TeO2 (P41212, alpha-TeO2 (paratellurite), in the basal plane) by measurement -> static permittivity 22.9
HfO2 (P21/c, film) by measurement -> static permittivity 18.3
CaWO4 (I41/a, in the basal plane, 4 K) by measurement -> static permittivity 10.44
CaWO4 (I41/a, along c, 295 K) by measurement -> static permittivity 9.029